Measured properties

Na3AlF6 (P21/c, load 0.49 N) by measurement -> Vickers hardness 3.39 GPa
Pt0.995Hf0.005 (Fm-3m, load 9.81 N) by measurement -> Vickers hardness 0.775 GPa